What is the energy gap of LaNi₄Cu? It has none, as it is a metal.

Consider LaI₃, which has an energy gap of 3.3 eV.